Task: give the experimental result for Nd0.649Y0.351 (R-3m, 9-layer polytype).
Answer: unit cell a = 3.66 Å, c = 26.38 Å

Q: What unit cell has been measured for CsAsF4 (P21)?
A: 21.1 Å³ per atom.